{"formula": "SiC (P63mc, 4-layer polytype, film): relative lattice mismatch (contraction positive) of a 4H-SiC epilayer with 4.1e17 N atoms per cm3 against its p-type 4H-SiC substrate", "source": "experimental", "value [x 10^-5]": 1}